Band gap
- IrSi3Th: 0 eV
- CuIr2S4: 0.15 eV